Some typical values of the forbidden gap are 3.5 eV for HfNCl, 2.02 eV for K₄Hf₃Se₁₄, 6.1 eV for SrHfO₃, 1.54 eV for HfS0.8Se1.2, 1.2 eV for CsHfCuSe₃ and 1.73 eV for Hf₃SeS₅.